Band gap
- Nb₃Se₅Cl₇: 1.49 eV
- CdTl₂SnSe₄: 1.39 eV
- Zn0.11Cd0.89Se: 1.82 eV
- SnMo₆Se₈: 0 eV